UCoGa5 is a metal, with no band gap.

How wide is the band gap in Ga0.999Eu0.001N? It's 3.39 eV.

UGa3 is a metal (E_g = 0 eV).

It takes around 2.15 eV to lift an electron across the band gap of Cu0.88Ga0.815Ge0.17S2.